Band gap
- Os2Lu: 0 eV
- OsV3: 0 eV
- ThOs3B2: 0 eV
- OsBe2: 0 eV
- InPS4: 3.44 eV
- ZnSnP14: 1.6 eV
- SrSnP: 0 eV
- KB3P2S10: 3.49 eV
- LaMnPO: 1.0 eV
- CeFe4P12: 0.13 eV